LaNi is a metallic conductor, and has no bandgap. CdLa₂O₂Se₂ is a wide-gap material. Its bandgap is 3.3 eV. LaIrAs is a metallic conductor, and has no bandgap. Another example is Pb0.67La0.22TiO3, with a bandgap of about 3.26 eV.